For CuSbPbS1.5Se1.5, the band gap is 1.06 eV. What is the band gap of SnS0.83Se1.17? It is around 1.53 eV. YbSe is known to have a band gap of 1.35 eV. Ge2SeS's band gap is around 1.28 eV. The band gap of Cu2.05Mn0.98Sn0.99Se4 is about 1.21 eV. The band gap of Ni3Se4 is 0 eV, as it is metallic.